Experimental results

As measured, SiC (P63mc, optical) is found to have a band gap of 3.33 eV.
As measured, Mo0.25W0.75S2 (R3m, nanostructure, 1 layer, scanning tunnelling spectroscopy, 295 K) is found to have a band gap of 2.27 eV.
As measured, Pb2BO3Br (P321, UV absorption edge) is found to have a band gap of 3.33 eV.
As measured, Cd0.96Cu0.04S (P63mc, film, UV-visible absorption) is found to have a band gap of 2.31 eV.
MgO (Fm-3m) was studied experimentally, and its band gap equals 7.8 eV.
As measured, Mn2Ga2S5 (P-3m1, powder, diffuse reflectance) is found to have a band gap of 1.58 eV.
As measured, Cu2MnGeS4 (Pmn21, powder, orthorhombic wurtz-stannite, diffuse reflectance UV-vis-NIR) is found to have a band gap of 2.21 eV.
AgBiSe2 (P-3m1, at an unstated temperature) was studied experimentally, and its band gap equals 0.6 eV.
As measured, Sr2GaSbO6 (I4/m, powder, B-site ordered tetragonal double perovskite, diffuse reflectance, 300 K) is found to have a band gap of 3.83 eV.
Pb0.8Sn0.2S (Pnma, diffuse reflectance, 295 K) was studied experimentally, and its band gap equals 1.22 eV.
As measured, YO1.4H0.2 (Fm-3m, film, anion-disordered fcc fluorite-type, optical transmittance) is found to have a band gap of 4.9 eV.
DyVO4 (I41/amd, powder, diffuse reflectance) was studied experimentally, and its band gap equals 3.65 eV.
Ni0.985Al0.015O (R-3m, film, optical transmission) was studied experimentally, and its band gap equals 3.65 eV.
ZnSe (F-43m, film, optical spectra) was studied experimentally, and its band gap equals 2.58 eV.
NbNO (P21/c, film, 40 nm, (100) face, absorption edge from transmittance and reflectance) was studied experimentally, and its band gap equals 2.3 eV.
As measured, Ba2YInSe5 (Cmc21, powder, diffuse reflectance) is found to have a band gap of 2.31 eV.